Bi2ClIO2
Band gap: 1.86 eV

Ce3Cl(SiS4)2
Band gap: 2.77 eV

CsPb2Cl3.57Br1.43
Band gap: 4.1 eV

CuAlBr3Cl
Band gap: 4.39 eV